composition & method & unit cell \\
\hline
YNbO4 (C2/c) & experiment & 12.4 Å³ per atom \\
TiSeS (P-3m1, 1T, CdI2-type, random S/Se distribution, 293 K) & experiment & a = 3.47 Å, c = 5.88 Å \\
CuPd (Fm-3m, 295 K) & experiment & a = 3.77 Å \\
V0.95CoSb (F-43m, 95.67% dense) & experiment & a = 5.77 Å \\
Zr5Sn3 (P63/mcm, powder, hexagonal Mn5Si3-type) & experiment & a = 8.46 Å, c = 5.78 Å \\
LuAlO3 (Pnma) & experiment & c = 5.1 Å \\
H7C6NO2 (P-1, 153 K) & experiment & 9.0 Å³ per atom \\
MgIn2S4 (Fd-3m) & experiment & a = 10.69 Å, 21.8 Å³ per atom \\